The band gap of CaMgZnN2 (2.45 eV) is narrower than that of magnesium selenide (MgSe) (4.05 eV).